Laboratory data

Task: give the experimental result for NdCoGe (P4/nmm, of the Nd moments, by neutron diffraction, on a powder, for Nd).
Answer: direction of the moments in the basal plane

Task: give the experimental result for DyGa3 (R-3m, at 3.5 K, by neutron diffraction, on a powder).
Answer: direction of the moments in the basal plane, perpendicular to b

Q: What direction of the moments has been measured for Cs3CoCl5 (I4/mcm)?
A: along c.

Q: What direction of the moments has been measured for Ca2CoSi2O7 (P-421m, at 2 K, by neutron diffraction, on a single crystal)?
A: along [100].